Ni₃Bi₂S₂ is a metal, with no energy gap. For CuSbS₂, Eg = 1.5 eV. KBiP₂S₆ is characterized by an energy gap of approximately 2.3 eV. Another example is Ag₃SbS₃, with an energy gap of 1.8 eV. ZnCe₆Si₂S₁₄ exhibits an energy gap of 1.8 eV. AgCdAsS₃'s energy gap is 2.2 eV. CdIn₂Se₂S₂ is known to have an energy gap of 1.95 eV. MnS₂ is a semiconductor whose energy gap is 2.0 eV. The conduction band of BaSn₂S₅ lies about 2.35 eV above its valence band. Cu2GeS2.4Se0.6's energy gap is 1.57 eV.